According to lab measurements, LiTa3(Bi2O7)2 (C2/c, polycrystal) has a unit cell of a = 13.043 Å, b = 7.595 Å, c = 12.268 Å.

In the laboratory, CeRu4As12 (Im-3, filled skutterudite, LaFe4P12 type) shows a unit cell of a = 8.5 Å.

According to lab measurements, C12H7N3OS (Cc, 100 K) has a unit cell of 11.36 Å³ per atom.

In the laboratory, Na2TeW2O9 (Cc, 295 K) shows a unit cell of 13.45 Å³ per atom.

In the laboratory, Eu(Ga0.32Al0.68)4 (I4/mmm, tetragonal BaAl4-type, 90 K) shows a unit cell of a = 4.343 Å.

According to lab measurements, MgSiO3 (Pnma, orthorhombic distorted perovskite, 300 K) has a unit cell of a = 4.776 Å, b = 4.928 Å, c = 6.897 Å.

According to lab measurements, Re2Zr (P63/mmc, powder, hexagonal MgZn2-type C14 Laves phase) has a unit cell of c = 8.636 Å.

According to lab measurements, CeAgMg (P-62m) has a unit cell of a = 7.825 Å, c = 4.328 Å.

In the laboratory, Cu2SnS2.4Se0.6 (Cc) shows a unit cell of a = 6.67 Å.

According to lab measurements, SrZnSb2 (Pnma) has a unit cell of a = 23.05 Å, b = 4.37 Å, c = 4.46 Å, 28.08 Å³ per atom.

In the laboratory, CaMnSiHO5 (P212121, 300 K) shows a unit cell of a = 5.842 Å, b = 7.228 Å, c = 8.704 Å, 10.21 Å³ per atom.

In the laboratory, UPt2 (Cmcm) shows a unit cell of a = 4.12 Å, b = 9.68 Å, c = 5.6 Å, 18.61 Å³ per atom.

According to lab measurements, VCo3 (Pm-3m, polycrystal) has a unit cell of a = 3.562 Å.

In the laboratory, Zr0.985V0.015O2 (P21/c) shows a unit cell of a = 5.146 Å, b = 5.199 Å, c = 5.323 Å.

According to lab measurements, Ba3SiO (Pnma, ceramic, orthorhombic inverse perovskite, 300 K) has a unit cell of a = 7.581 Å, b = 10.706 Å, c = 7.543 Å.

According to lab measurements, PrCoC2 (Cc) has a unit cell of a = 5.357 Å.

In the laboratory, AuCuPdPt (Fm-3m) shows a unit cell of a = 3.88 Å.

According to lab measurements, NaZr2FeF11 (C2/m) has a unit cell of a = 9.069 Å, b = 6.736 Å, c = 7.757 Å.

In the laboratory, RbIO4 (I41/a, 150 K) shows a unit cell of a = 5.897 Å.

According to lab measurements, CaTi4Pd3O12 (Im-3, 300 K) has a unit cell of a = 7.498 Å, 10.54 Å³ per atom.

According to lab measurements, CaVSi4H8O15 (Pnma) has a unit cell of a = 9.605 Å, b = 13.667 Å, c = 9.761 Å, 11.05 Å³ per atom.

According to lab measurements, BaHf0.331Zr0.669S3 (Pnma) has a unit cell of a = 7.054 Å, b = 9.936 Å, c = 7.02 Å.

According to lab measurements, CuC6O4N6H4 (C2/m, 298 K) has a unit cell of 12.13 Å³ per atom.

According to lab measurements, Ti0.26Hf0.37Zr0.37NiSn (F-43m, half-Heusler) has a unit cell of a = 6.042 Å.

In the laboratory, BaGe3Pt (I4mm, 293 K) shows a unit cell of a = 4.564 Å, c = 10.234 Å, 21.31 Å³ per atom.

According to lab measurements, Ga2Fe2Bi2O9 (Pbam) has a unit cell of a = 7.959 Å, b = 8.431 Å, c = 5.986 Å, 13.39 Å³ per atom.

In the laboratory, NbS2 (R3m, ceramic, rhombohedral layered (3R type)) shows a unit cell of a = 3.335 Å, c = 17.86 Å.

According to lab measurements, CsSnBr3 (Pm-3m, powder) has a unit cell of a = 5.802 Å.

In the laboratory, C16H20CuN4O6 (P-1, 293 K) shows a unit cell of 9.56 Å³ per atom.

In the laboratory, Y6NiI10 (P-1, 293 K) shows a unit cell of b = 9.49 Å.

In the laboratory, CuIn0.96Te2 (I-42d) shows a unit cell of a = 6.219 Å, c = 12.405 Å.

According to lab measurements, LaInO3 (Pnma, orthorhombic perovskite, a, setting) has a unit cell of a = 5.722 Å.